The band gap of Ag5Pb2O6 is 0 eV, as it is metallic. Another example is Pb3O4, with a band gap of 2.14 eV. The valence and conduction bands of PbSnF4 are separated by 3.5 eV. The band gap in PbCl2 amounts to 4.88 eV. Na2MgPb is a metal, with no band gap. Pb3P2S8 is a semiconductor. Its band gap is 2.4 eV.